Laboratory data

According to lab measurements, BiI3 (R-3, film) has an ionisation energy of 6 eV.
According to lab measurements, TiO2 (P42/mnm, (001) face) has an ionisation energy of 7.57 eV.
In the laboratory, TiO2 (P42/mnm, (001) face) shows an ionisation energy of 7.36 eV.
According to lab measurements, CdSe (P63mc) has an ionisation energy of 6.6 eV.
In the laboratory, CaSnO3 (Pnma, film, 12 nm) shows an ionisation energy of 8.305 eV.
According to lab measurements, ZnS (F-43m, (110) face) has an ionisation energy of 7.5 eV.
According to lab measurements, LaF3 (P-3c1, film) has an ionisation energy of 11.7 eV.
According to lab measurements, BiSI (Pnma, film) has an ionisation energy of 5.9 eV.
According to lab measurements, CsPbBr3 (Pnma, film, orthorhombic perovskite) has an ionisation energy of 5.61 eV.
According to lab measurements, CsPbIBr2 (Pm-3m) has an ionisation energy of 5.58 eV.
According to lab measurements, Cu0.9967Li0.0033CSN (P63mc, film) has an ionisation energy of 5.7 eV.
In the laboratory, Kr (Fm-3m, film) shows an ionisation energy of 11.9 eV.
According to lab measurements, TiO2 (P42/mnm, (110) face) has an ionisation energy of 7.67 eV.
In the laboratory, MoS2 (P63/mmc, monolayer, 2H monolayer) shows an ionisation energy of 6.02 eV.
According to lab measurements, Te2Mo (P63/mmc, film, 64.1 nm) has an ionisation energy of 4.93 eV.
In the laboratory, CsPbBr3 (Pnma, film, orthorhombic perovskite) shows an ionisation energy of 6.53 eV.